With a band gap of approximately 3.0 eV, AgI (wurtzite) is a semiconductor.

Take the band gap of Bi2ClIO2 to be 1.86 eV.

How wide is the band gap in Cs2SnI3.18Br2.82? It's approximately 1.52 eV.

The band gap of La3Ge2S8I is 3.1 eV.

Pb2.8SBr1.8I1.9 is known to have a band gap of 2.29 eV.

BaPd(IO3)4 has a band gap of approximately 1.97 eV.

What is the band gap of lithium iodate? It is 4.37 eV.

The band gap is 2.3 eV in antimony(III) iodide, against 0.69 eV in ditellurium iodide.

The valence and conduction bands of Bi4Cl3IO4 are separated by about 2.24 eV.